Reported measurements

formula, source, value [A per unit Zr atomic fraction]
"Ta (Im-3m): Initial slope da/dx of the cubic lattice constant of bcc Ta(1-x)Zr(x) with Zr atomic fraction x, linear up to about x = 0.2; positive means Zr expands the lattice", lab-measured, 0.27